Band gap
- ZnSc2S4: 2.1 eV
- scandium iodate: 4.52 eV